Eg(BiOBr0.375I0.625) = 1.76 eV. For Sn2SbSe2I3, Eg = 1.22 eV. LaOI is known to have a band gap of about 4.82 eV. What is the band gap of Pb3.0SBr1.2I2.8? It is around 2.26 eV. What is the band gap of TlI? It is about 2.8 eV. Nb3Se12I possesses a band gap of approximately 0.2 eV.